Some typical values of the band gap are 0 eV for CeMg, 3.92 eV for Mg0.27Zn0.73O, 0.75 eV for Mg2Ge0.4Si0.6, 0 eV for Mg2In, 3.9 eV for SrMg3SiN4, 3.6 eV for Sr2MgWO6, 3.0 eV for Mg(ScS2)2, 12.2 eV for MgF2, 0.28 eV for Mg3Sb1.5Bi0.5 and 3.85 eV for Mg3(VO4)2.